What is the band gap of Ba3GeO? It is 0.58 eV. Ba0.42Sr0.58Si2 is known to have a band gap of 1.17 eV. BaFe1.79Se3 is known to have a band gap of 0.3 eV. It takes about 5.64 eV to lift an electron across the band gap of Ba3Lu4O9. What is the band gap of BaCu13? It has none, as it is a metal. Take the band gap of Ba4In8Sb16 to be approximately 0.1 eV. Barium silicide (BaSi2) (E_g = 1.3 eV) is a semiconductor. E_g(barium thioaluminate) = 4.1 eV. Ba5(BO3)3F has a 5.3 eV band gap. The band gap in barium zirconium sulfide amounts to 1.81 eV.